Measured properties

Si (Fd-3m, 1603 K): Maximum solid solubility of In in crystalline Si, reported at 1330 °C, in thousandths of an atomic percent (a concentration, not an energy) | measured | value 5 10^-3 at. %